Sr₂FeGe₂S₆O is a semiconductor. Its band gap is 2.24 eV. How wide is the band gap in PtS₂? It's approximately 0.95 eV. The valence and conduction bands of SnS1.7Se0.3 are separated by approximately 1.87 eV. What is the band gap of Y₂S₃? It is approximately 2.58 eV. Take the band gap of IrS₂ to be 0.9 eV. YS has no band gap: it is a metal.